LaZrO2N and Ba5Ta4O15 have energy gaps of 2.8 and 3.9 eV, respectively.

SbTaO4 (Eg = 3.7 eV) is a wide-gap material.

Bi2Ga4O9 possesses an energy gap of approximately 2.75 eV.

How wide is the energy gap in Zn0.24Ga0.76N0.76O0.24? It's 2.78 eV.

The valence and conduction bands of bismuth orthotantalate are separated by 2.7 eV.